Cu₃Cd₂In₃S₈
Forbidden gap: 1.43 eV

LaIn₄Au₂
Forbidden gap: 0 eV